Table 8. Band gap of some solids
Material	E_g (eV)
Mo8P5	0
MoO3	3.0
Na2MoO4	4.57
MoC0.5B0.5	0
MoB2	0
Ag2MoO4	3.38